AgLaSiS₄ (P21/c) has a band gap of approximately 3.33 eV. CePd₂Si₂ is metallic, so its band gap is 0 eV.